| Material | Band gap (eV) |
|---|---|
| GeAs2 | 1.06 |
| Ge5La | 0 |